Laboratory data

## AlSb (F-43m)
Lab-measured results
static permittivity: 12.04